Reported measurements

- NdMn5FeGe6 (P6/mmm, 30 K): unit cell (experimental) a = 5.197 Å
- LiFeSi2O6 (C2/c): unit cell (experimental) 10.39 Å³ per atom
- Tl2CuH12S2O14 (P21/c): unit cell (experimental) 11.10 Å³ per atom
- Zn5TeSe4 (F-43m, 200 nm): unit cell (experimental) a = 5.79 Å
- CaH12C6S2N4O9 (P-1, 298 K): unit cell (experimental) 10.04 Å³ per atom
- BaHf0.176Zr0.824S3 (Pnma): unit cell (experimental) a = 7.058 Å, b = 9.968 Å, c = 7.015 Å
- Ba6Ru2PtCl2O12 (P-3m1): unit cell (experimental) a = 5.805 Å, c = 15.006 Å, 19.04 Å³ per atom
- PuFe2 (Fd-3m): unit cell (experimental) a = 7.191 Å